Dicalcium stannate is characterized by a band gap of approximately 5.05 eV.

CaZn2N2 exhibits a band gap of 1.9 eV.

Take the band gap of calcium nitride (Ca3N2) to be 1.55 eV.

What is the band gap of Li3CaMnN3? It is 1.19 eV.